CeCu2Ge2 is a metal, with no bandgap. CeCuAl3 has a bandgap of 0 eV. It is a metal. CeZn3P3 is known to have a bandgap of around 0.37 eV. For Ce3I(SiS4)2, Eg = 2.92 eV. CeSi has no bandgap: it is a metal. CeIn2Ni9 is a metal (Eg = 0 eV). Ce2Zn17 is metallic, so its bandgap is 0 eV. CeTmS3 (Eg = 1.3 eV) is a semiconductor. The conduction band of Ce4Se3O4 lies 1.69 eV above its valence band. CeCo3B2 is a metal (Eg = 0 eV).